The valence and conduction bands of RhI3 are separated by about 1.2 eV. The forbidden gap of Rb2SnBr5.5I0.5 is 2.29 eV. The forbidden gap of CsGeI3 is around 1.6 eV. Cs2PtI6's forbidden gap is 1.3 eV. BiI0.3Br0.7 is a narrow-gap material. Its forbidden gap is approximately 0.2 eV. Co(IO3)2 (E_g = 3.7 eV) is a wide-gap material. How wide is the forbidden gap in SnI2? It's 2.4 eV. BiI is a narrow-gap material with a forbidden gap of 0.14 eV. How wide is the forbidden gap in NaI? It's approximately 5.9 eV. BiOBr0.875I0.125 possesses a forbidden gap of 2.0 eV.